Table 6. Energy gap of some solids
Material	$E_g$ (eV)
URhSi	0
UAuCu₄	0
UCoGe	0
UIr₃	0
UPt₂Sn	0
U₃Bi₄Ni₃	0.1
UAlRh	0
UCu₅	0
UTeO	0
UPtGa₅	0